Values from experiment

[experimental] Ni (Fm-3m): Pd-Pd atomic pair distance in fcc Ni with 50 at.% Pd (Ni50Pd50), relative to the ideal distance of the undistorted average fcc lattice of that alloy; positive means longer: value = 1.4 %
[experimental] Al2O3 (R-3c): change in the fourth interlayer spacing (Al to O) of the Al-terminated (0001) surface, relative to the bulk spacing (negative is a contraction): value = 20 %
[experimental] PbS (Fm-3m, nanostructure): Approximate relative elongation of one [111] body diagonal of the rocksalt cell on distortion to R3m, in PbS oleate-capped quantum dots of about 3 nm (positive means longer): value = 0.7 %
[experimental] CdO (Fm-3m, film): Increase in the electrical conductivity of a CdO film on doping with 2% Gd, relative to the undoped film (positive = more conductive, lower resistivity): value = 320 %
[experimental] Mn3GaN (Pm-3m, film, 65 nm, 285 K): Contraction of the (111) plane spacing along the film normal on heating from the antiferromagnetic to the paramagnetic state, within 15 K either side of 285 K (positive means the paramagnetic lattice is smaller): value = 0.4 %
[experimental] Ni (Fm-3m): Ni-Ni atomic pair distance in fcc Ni with 20 at.% Pd (Ni80Pd20), relative to the ideal distance of the undistorted average fcc lattice of that alloy; negative means shorter: value = -1.8 %
[experimental] CrSBr (Pmmn, 5 K): Relative increase of the antiferromagnetic interlayer exchange constant (5.3 micro-eV at ambient pressure, S = 3/2) between ambient pressure and 6 GPa hydrostatic pressure, extracted from the measured saturation fields along a, b and c at 5 K: value = 1700 %
[experimental] FeGe (P6/mmm): Approximate in-plane lattice distortion of FeGe at room temperature in the A-type antiferromagnetic state, (d(2-20) - d(200))/(d(2-20) + d(200)); it sets in near the Néel temperature of about 400 K and is zero in the hexagonal paramagnet above 430 K: value = 0.03 %
[experimental] SnS2 (P-3m1): Shortening of the Sn-S bond in SnS2 when pressure is raised from 0.664 to 9.78 GPa; positive means the bond gets shorter: value = 2.1 %
[experimental] NiPt (P4/mmm, nanostructure): L10 long-range order parameter S (100% = fully ordered) of NiPt nanoparticles with one Ni atom in five replaced by Zn (nominal Pt5Ni4Zn1), after 6 h at 550 °C; Zn raises it from 47% in Zn-free NiPt nanoparticles given the same anneal: value = 81 %
[experimental] Cu (Fm-3m, surface, (410) face, fcc, 120 K): change of interlayer spacing d6-7 relative to bulk-truncated 0.437 A: value = -0.526 %
[experimental] ZrTe3 (P21/m): Approximate contraction of the lattice constant c (the stacking axis) when all the Zr in ZrTe3 is replaced by Hf (isostructural HfTe3 against ZrTe3); positive means shorter: value = 0.47 %